| Crystal | $E_g$ (eV) |
|---|---|
| uranium digermanide (UGe2) | 0 |
| As4U3 | 0 |